Researchers measured Sn0.917In0.083S (Pnma, film, optical absorption) and found that its band gap is 1.1 eV. When Sb2WO6 (P-1, nanostructure, UV-vis absorption edge of a suspension) is measured, the band gap is 2.4 eV.